Measured properties

Na2CrO4 (Cmcm) was studied experimentally, and its unit cell equals a = 5.862 Å, b = 9.251 Å, c = 7.145 Å, 13.84 Å³ per atom. Ta2N0.86 (P-31m) was studied experimentally, and its unit cell equals a = 5.285 Å, c = 4.919 Å. TbSi2Ni2 (I4/mmm) was studied experimentally, and its unit cell equals a = 3.952 Å, c = 9.542 Å, 14.90 Å³ per atom. As measured, Na3Fe(PO4)2 (C2/c, powder) is found to have a unit cell of a = 9.074 Å, c = 13.873 Å. TiFe2 (P63/mmc) was studied experimentally, and its unit cell equals a = 4.796 Å, c = 7.833 Å, 13.00 Å³ per atom. As measured, MnFeAs (P4/nmm) is found to have a unit cell of a = 3.743 Å, c = 5.995 Å, 14.00 Å³ per atom. As measured, Ga (Cmcm, 257 K) is found to have a unit cell of a = 2.9 Å, b = 8.13 Å, c = 3.17 Å, 18.68 Å³ per atom. As measured, SrSmCuTe3 (Pnma, 293 K) is found to have a unit cell of a = 11.459 Å, b = 4.371 Å, c = 14.443 Å. As measured, TiO2 (P42/mnm, ceramic, rutile) is found to have a unit cell of a = 4.592 Å. As measured, PrRhO3 (Pnma, 294 K) is found to have a unit cell of a = 5.74 Å, b = 7.803 Å, c = 5.417 Å, 12.13 Å³ per atom. Mg3Sb2 (P-3m1, powder, trigonal, CaAl2Si2-type, 299.45 K) was studied experimentally, and its unit cell equals a = 4.562 Å, c = 7.229 Å. As measured, NdSb (Fm-3m) is found to have a unit cell of a = 6.328 Å.